composition, source, standard entropy [J/(mol K)]
"CaWO4 (I41/a, 298.15 K)", measured, 126